HgMg is a metal (Eg = 0 eV).

Mg(ScS2)2 (Eg = 3.0 eV) is a semiconductor.

LiMgP is a semiconductor with a forbidden gap of about 2.43 eV.

MgAl is a metal, with no forbidden gap.

Consider magnesium metasilicate (MgSiO3), which has a forbidden gap of 8.8 eV.

The valence and conduction bands of Cu2MgSiS4 are separated by approximately 3.2 eV.

Barium magnesium tetrafluoride is known to have a forbidden gap of about 9.5 eV.

The accepted value for the forbidden gap of magnesium dititanate (MgTi2O5) is 3.6 eV.

Mg3Pb3TeP2O14 is a wide-gap material whose forbidden gap is about 4.96 eV.

Mg0.27Zn0.73O is a wide-gap material. Its forbidden gap is 3.92 eV.